Reported measurements

Q: What ordered moment has been measured for HoFe9.5Mo2.5 (I4/mmm, for Fe, 6 K)?
A: 0.8 μB.

Q: What ordered moment has been measured for MnCoGe (Pnma, powder, for Mn, 1.2 K)?
A: 3.5 μB.

Task: give the experimental result for FeWO4 (P2/c, powder, for Fe, 30 K).
Answer: ordered moment 4.8 μB

Task: give the experimental result for MnNi3 (Pm-3m, for Ni).
Answer: ordered moment 0.31 μB

Task: give the experimental result for NaFeAs (P4/nmm, for Fe).
Answer: ordered moment 0.17 μB

Task: give the experimental result for Ca2SrFe2O5Cu2S2 (I4/mmm, for Fe, 5 K).
Answer: ordered moment 2.9 μB

Q: What ordered moment has been measured for CoTeMoO6 (P21212, for Co, 5 K)?
A: 3.4 μB.

Task: give the experimental result for Ba2YFe3O8 (P4/mmm, powder, for Fe, 295 K).
Answer: ordered moment 3.5 μB

Task: give the experimental result for Fe3Al (Fm-3m, for Fe).
Answer: ordered moment 1.5 μB

Q: What ordered moment has been measured for CeMnGe (P4/nmm, powder, for Ce, 2 K)?
A: 2.2 μB.

Task: give the experimental result for BaMn2Bi2 (I4/mmm, at 4 K, by neutron diffraction, on a single crystal, for Mn).
Answer: ordered moment 3.8 μB

Q: What ordered moment has been measured for Co2.4Ni0.6Sn2S2 (R-3m, for Co, 10 K)?
A: 0.04 μB.